Some typical values of the band gap are 3.2 eV for Cu2MgSiS4, 3.03 eV for Ho3GaS6, 0.9 eV for TlS and 3.76 eV for Li2CdSiS4.